- TiC0.40N0.60 (Fm-3m, ceramic, rocksalt (B1), 300 K): shear modulus (measured) 200 GPa
- Dy (P63/mmc): shear modulus (measured) 24.7 GPa
- Bi(SbTe2)3 (R-3m): shear modulus (measured) 20 GPa
- Y2Si2O7 (C2/m): shear modulus (measured) 65 GPa
- MgO (Fm-3m): shear modulus (measured) 130.2 GPa
- Al(FeB)2 (Cmmm, 298 K): shear modulus (measured) 107.7 GPa
- Lu (P63/mmc): shear modulus (measured) 27.2 GPa
- UO2 (Fm-3m): shear modulus (measured) 83.1 GPa